MnFeCoGe is metallic, so its forbidden gap is 0 eV.

Going from manganese phosphorus trisulfide (MnPS3) to Mg0.457Mn0.543SiN2, the forbidden gap rises from 3.0 eV to 3.6 eV.

Manganese(II) carbodiimide ($E_g$ = 3.4 eV) is a wide-gap material.

Consider lutetium manganite, which has a forbidden gap of 1.1 eV.

Mn4Si7 is a semiconductor whose forbidden gap is 0.6 eV.